Some typical values of the band gap are 3.6 eV for lanthanum(III) molybdate (La₂Mo₃O₁₂), 0 eV for MoC0.5, 0 eV for DyMo₆S₈, 0 eV for MoNiP, 0 eV for molybdenum phosphide and 4.97 eV for magnesium molybdate (MgMoO₄).